Fe3Ge (P63/mmc, give or take 0.09, at 5 K, by vibrating-sample magnetometry, on a polycrystal) | measured | net moment 6.5 μB per formula unit